Ba3ScInO5Cu2S2 has a bandgap of about 2.41 eV. E_g(CsCuTeS3) = 2.15 eV. CuPbAsS3 has a wider bandgap (1.33 eV) than Ag3CuS2 (1.05 eV). Take the bandgap of GaCuO2 (Pna21) to be 1.47 eV. Consider BaScCuS3, which has a bandgap of 2.06 eV.